| Material | $E_g$ (eV) |
|---|---|
| PrZnAsO | 1.9 |
| Ba₃Ge₂O₄Te₃ | 2.08 |
| Lu0.5Yb0.5VO4 | 3.66 |
| Bi₁₂GeO₂₀ | 3.25 |